CdGa2S2Se2 possesses a forbidden gap of 2.67 eV.

AuGa is a metal, with no forbidden gap.

Ga0.6In1.4Se3 possesses a forbidden gap of 2.09 eV.

Co2FeGa is a metal, with no forbidden gap.

Manganese gallium selenide is a semiconductor whose forbidden gap is 2.5 eV.

BaFe2S3 has a forbidden gap of 0.16 eV.